The energy gap is 1.8 eV for cesium titanium bromide (Cs2TiBr6), 2.15 eV for CsCuTeS3, 2.28 eV for Cu0.645Ga0.615Ge0.38S2 and 2.99 eV for copper monobromide.